The band gap of Sr2Ni0.8Zn0.2TeO6 is 3.76 eV.

For CeNiGe₂, the band gap is zero.

LaNi₉Si₄ has a band gap of 0 eV. It is a metal.

NiZr₂ is metallic, so its band gap is 0 eV.

LiNiPO₄ is characterized by a band gap of around 5.1 eV.

For NiBr₂, E_g = 3.5 eV.

Ni₃Si is a metal, with no band gap.

Take the band gap of ScNiSb to be about 0.38 eV.

It takes about 1.6 eV to lift an electron across the band gap of NiPS₃.

NiMn is a metal, with no band gap.